[measured] CeRhSb0.98Te0.02 (Pnma, doped, orthorhombic epsilon-TiNiSi type, Pnma setting, 300 K): unit cell = a = 7.426 Å, b = 4.62 Å, c = 7.86 Å
[measured] C18H12CoN2S2 (P21/c, 138 K): unit cell = 9.95 Å³ per atom